Table 1. Gap of some solids
Material	$E_g$ (eV)
BaSnO3	3.1
CaSnN2	2.3